Table 6. Bandgap of some solids
Material	E_g (eV)
RhTh	0
CeRh₂	0
rhodium ditelluride	0
Rh₃Y	0
RhSe₃	0.7
RhAsS	1.2
Rh₃Y₇	0
CaRh₂	0
CeRh₂Si₂	0
CeRhIn₅	0